compound	unit cell (lab-measured)
CsMgPO4 (Pnma, 293 K)	a = 8.933 Å, b = 5.528 Å, c = 9.649 Å, 17.02 Å³ per atom
Dy3GaFeS7 (P63, 293 K)	a = 9.595 Å, c = 6.111 Å, 20.30 Å³ per atom
Sn0.92Mg0.08O2 (P42/mnm)	a = 4.727 Å, c = 3.18 Å
I (Cmce)	a = 7.255 Å, b = 4.795 Å, c = 9.78 Å, 42.53 Å³ per atom
TaSe0.7Te1.3 (P-3m1, 1T polymorph, 300 K)	a = 3.601 Å, c = 6.536 Å
Zr3V4Al2 (P63/mmc, 295 K)	a = 5.286 Å, c = 8.662 Å
Cs3Mn2O4 (P21/c, 298 K)	21.61 Å³ per atom
NbCu3S4 (P-43m, 294 K)	a = 5.5 Å, 20.80 Å³ per atom